For Cu₂HgGeS₄, the forbidden gap is 1.6 eV.

CuInSe₂ is a semiconductor with a forbidden gap of 1.02 eV.

The conduction band of Cu₂Se lies about 1.2 eV above its valence band.

C₂₂H₁₈NPCuI possesses a forbidden gap of 2.3 eV.

For Cu₃GdS₃, the forbidden gap is 1.62 eV.

It takes approximately 1.7 eV to lift an electron across the forbidden gap of Eu₂CuO₄.